Measured properties

- Y2O3 (Ia-3, film, at 900 nm, cubic (C-type, bixbyite)): refractive index (experimental) 1.859
- TiPbO3 (P4mm, film, at 800 nm): refractive index (experimental) 2.59
- Ti(Bi3O5)4 (I23, at 633 nm): refractive index (experimental) 2.563
- KClO4 (Pnma, at 589 nm): refractive index (experimental) 1.4724
- Al2SiO5 (Pnma, at 589 nm, greatest principal value): refractive index (experimental) 1.68
- TlInS2 (C2/c, at 1100 nm, in the basal plane, 300 K): refractive index (experimental) 2.58
- Mn0.978Fe0.016Mg0.006CO3 (R-3c, in the basal plane): refractive index (experimental) 1.8058
- ZnSO4 (Pnma, at 589 nm, least principal value): refractive index (experimental) 1.658
- Mg7Si3O12F2 (Pnma, powder, at 589 nm, least principal value): refractive index (experimental) 1.598
- Ca2.01B2.00Si0.98Al0.02O7 (P-421m, at 589 nm, along c): refractive index (experimental) 1.696
- LiSc(SiO3)2 (C2/c, at 589 nm, least principal value): refractive index (experimental) 1.702
- CaWO4 (I41/a, at 2500 nm, along c): refractive index (experimental) 1.885
- KH2PO4 (I-42d, at 1014 nm, in the basal plane, 293 K): refractive index (experimental) 1.4954
- CaSi2(BO4)2 (Pnma, at 589 nm, middle principal value): refractive index (experimental) 1.633
- Cs2CrO4 (Pnma, powder, at 589 nm, middle principal value): refractive index (experimental) 1.753
- Ca0.38Sr0.31Ba0.31F2 (Fm-3m, at 1539 nm): refractive index (experimental) 1.4451
- Zn2SiO4 (R-3, powder, at 589 nm, in the basal plane): refractive index (experimental) 1.691
- HgO (Pnma, at 671 nm, least principal value): refractive index (experimental) 2.37
- Tl2MgS2O14H12 (P21/c, powder, at 589 nm, middle principal value): refractive index (experimental) 1.588
- Ag3SbS3 (R3c, at 671 nm, along c): refractive index (experimental) 2.88
- Y3Fe5O12 (Ia-3d, at 3000 nm): refractive index (experimental) 2.168
- N2H8PtCl6 (Fm-3m, powder, at 589 nm): refractive index (experimental) 1.835
- ZnS (F-43m, at 589 nm): refractive index (experimental) 2.37
- SrClF (P4/nmm, at 589 nm, in the basal plane): refractive index (experimental) 1.644